ScTc2 is a metal, with no band gap.

The accepted value for the band gap of KTbSe4 is about 1.65 eV.

With a band gap of 0.92 eV, Ba2TbBiO6 is a semiconductor.

Tb2Mo3Si4 has a band gap of 0 eV. It is a metal.

TbV2BiO8's band gap is around 2.62 eV.

Tb4GaSbS9 is known to have a band gap of approximately 2.44 eV.

The band gap in terbium(IV) oxide (TbO2) amounts to about 2.0 eV.

The band gap in terbium(III) oxide (Tb2O3) amounts to around 3.8 eV.

Ti75Ta25 is a metal (Eg = 0 eV).

La3TaO7 is characterized by a band gap of 4.6 eV.